Table 3. Band gap of some solids
Material	$E_g$ (eV)
GeTe	0.7
Cs₂TeBr₆	2.2